Table 4. Band gap of some solids
Material	$E_g$ (eV)
yttrium monosilicide	0
ReSi1.75	0.15
SiH0.8O0.1Cl0.1	2.53
CeIrSi3	0
pentamolybdenum trisilicide	0
NbRuSi	0